LaPb3 is a metal ($E_g$ = 0 eV).

PbTe0.65Se0.35 is characterized by a gap of 0.3 eV.